The band gap is 1.28 eV in HgTlS2, against 0.72 eV in AgTlSe2.

The conduction band of Tl2GeSe3 lies 1.7 eV above its valence band.

CsTl0.9Cl3's band gap is 2.5 eV.